$E_g$(Cs2Sn0.5Ti0.5Br6) = 1.82 eV. The valence and conduction bands of Cs2SnCl2.57Br3.43 are separated by 3.51 eV. Cs2SnCl5.6Br0.4 is a wide-gap material whose gap is approximately 3.87 eV. $E_g$(Sb₄Br₂O₅) = 3.4 eV.